Table 2. Band gap of some solids
Material	E_g (eV)
YSeBO₂	3.45
LaBiFe₂O₆	2.17
Cu₆Ge₆O₁₈	3.47
terbium(IV) oxide (TbO₂)	2.0